Cs2TeBr6
Band gap: 2.2 eV

Cs3ZnI5
Band gap: 4.33 eV

Cs2SnCl5.11Br0.89
Band gap: 4.42 eV

CsAgSe4
Band gap: 1.63 eV